The band gap is 0.16 eV for BaFe2S3, 3.0 eV for BaZr0.84Fe0.16O3, 0.32 eV for iron tetraphosphide, 0 eV for CeFeGe3, 0 eV for SrFe4As12, 1.0 eV for Fe2Mo3O8, 0 eV for triiron aluminide, 2.3 eV for lead hexaferrite, 2.12 eV for iron orthotitanate and 2.1 eV for ferric iodate.